For Ba2Hf0.96Zr1.04S6, the energy gap is 1.92 eV. With an energy gap of 2.24 eV, GaS0.37Se0.63 is a semiconductor. Ba2ZnS3 has a 3.18 eV energy gap. Ni0.3333TiS2 has no energy gap: it is a metal. Copper gallium disulfide is characterized by an energy gap of about 2.43 eV. Take the energy gap of BaPrCuS3 to be approximately 2.1 eV. Consider CsEuAsS3, which has an energy gap of 2.0 eV. Germanium monosulfide is known to have an energy gap of 1.65 eV. ScCuS2 has a wider energy gap (2.05 eV) than PbSb2S4 (1.13 eV).